Consider iron iodate, which has a forbidden gap of 2.1 eV.

Lanthanum diiodide (LaI2) is a metal, with no forbidden gap.

The forbidden gap in cadmium diiodide (CdI2) amounts to 3.5 eV.

Potassium iodide (Eg = 6.2 eV) is an insulator.

Tl4CdI6 is a semiconductor. Its forbidden gap is around 2.8 eV.

The valence and conduction bands of bismuthyl iodide are separated by 1.79 eV.

The conduction band of Sb5O7I lies approximately 3.3 eV above its valence band.

Eg(antimony selenoiodide) = 1.7 eV.

La3Ge2S8I exhibits a forbidden gap of about 3.1 eV.

The valence and conduction bands of AsI3(S8)3 are separated by 2.31 eV.